What is the energy gap of EuPdIn? It has none, as it is a metal.

InOOH has an energy gap of 3.7 eV.

InSb2S4Cl is characterized by an energy gap of 1.8 eV.

For AgIn(WO4)2, the energy gap is 3.12 eV.

$E_g$(InSbSe3) = 1.1 eV.

The conduction band of Hg7InS6Cl5 lies 2.54 eV above its valence band.